| Crystal | Eg (eV) |
|---|---|
| Ag6PS5Cl | 2.01 |
| SrSn(PO4)2 | 3.76 |
| As0.41P0.59 | 0.19 |
| LiCdP | 1.3 |
| NaB3P2S10 | 3.42 |
| Rb3AuP2Se8 | 2.22 |
| Li3AlP2 | 2.75 |
| ZnP2 (P41212) | 2.21 |
| Co(SiP)3 | 1.46 |
| Cs2InP2S7 | 3.24 |